Values from experiment

[measured] AgAl0.85Ga0.15Te2 (I-42d, film, optical transmittance, 300 K): band gap = 2.1 eV
[measured] Cs2AgBiBr5.31I0.69 (Fm-3m, optical absorption): band gap = 2.31 eV
[measured] ZnCuAgSnSe4 (I-4): band gap = 1.12 eV
[measured] HfSe2 (P-3m1): band gap = 1.1 eV
[measured] BiOCl (P4/nmm, nanostructure, tetragonal BiOCl (JCPDS 06-0249), UV-vis diffuse reflectance): band gap = 3.22 eV
[measured] Ti0.97Co0.03O2 (I41/amd, doped, anatase, UV-Vis-NIR transmittance): band gap = 3.14 eV
[measured] PbTe0.6Se0.35S0.05 (Fm-3m, diffuse reflectance): band gap = 0.31 eV
[measured] KSbS2 (C2/c, polycrystal, database entry flagged as not calculated, 300 K): band gap = 1.67 eV
[measured] GaAs (P63mc, nanostructure, wurtzite, photoluminescence): band gap = 1.5 eV
[measured] Ge0.03Sn0.97S (Pnma, nanostructure, diffuse reflectance): band gap = 1.22 eV
[measured] RbTb2CuSe4 (Cmcm, powder, diffuse reflectance): band gap = 1.62 eV
[measured] Sr2CrNbO6 (Fm-3m, diffuse reflectance): band gap = 2.36 eV
[measured] Cu2ZnSnSe4 (I-4, film, kesterite, photoluminescence excitation, 4.2 K): band gap = 1.06 eV
[measured] ZnV2O6 (C2/m, powder, diffuse reflectance): band gap = 2.09 eV
[measured] Al2CdS4 (I-4, transmittance and reflectance, 295 K): band gap = 3.82 eV
[measured] Cd2P3Cl (C2/c, powder): band gap = 1.87 eV
[measured] Al0.81In0.19N (P63mc, polarised optical transmission, in the basal plane): band gap = 4.34 eV
[measured] Cd0.83Mg0.17Se (F-43m, band-edge photoluminescence peak, 77 K): band gap = 2.11 eV
[measured] CdS (P63mc, film, hexagonal wurtzite, UV-visible absorption): band gap = 2.46 eV
[measured] ZnCu2GeSe4 (I-4, film): band gap = 1.4 eV
[measured] MoSe2 (P63/mmc, monolayer, single layer, scanning tunnelling spectroscopy, 77 K): band gap = 1.9 eV
[measured] Cd0.99In0.01Se (P63mc, film, photoluminescence, 50 K): band gap = 1.78 eV
[measured] BiOI (P4/nmm, powder, tetragonal BiOI, UV-Vis diffuse reflectance): band gap = 1.93 eV
[measured] Ga2O3 (C2/m, film, beta (monoclinic), optical transmittance): band gap = 4.75 eV
[measured] Eu(MgBi)2 (P-3m1, powder, thermal gap from Arrhenius fit of intrinsic resistivity (fit range above room temperature)): band gap = 0.3 eV
[measured] KEuGeS4 (P21): band gap = 1.71 eV
[measured] MgTe (F-43m, quoted in the Experimental column of Table 1): band gap = 3.5 eV
[measured] Li4WO5 (Fm-3m, UV-Vis diffuse reflectance): band gap = 4.0 eV
[measured] CrSb2 (Pnnm, orthorhombic marcasite, electrical resistivity): band gap = 0.14 eV
[measured] Cd(YbS2)2 (Fd-3m, powder, optical, 300 K): band gap = 2.4 eV
[measured] ThO2 (Fm-3m, at an unstated temperature, on a single crystal and a film): band gap = 5.9 eV
[measured] Ba2NdNbO6 (C2/m, nanostructure, UV-visible absorption): band gap = 3.9 eV